Na₂BaSnS₄
Bandgap: 3.27 eV

NbBe₁₂
Bandgap: 0 eV

NbGe₂
Bandgap: 0 eV

Ca₂Nb₂O₇
Bandgap: 4.3 eV

BaBi₂Nb₂O₉
Bandgap: 3.3 eV

Nb₃Se₁₂I
Bandgap: 0.2 eV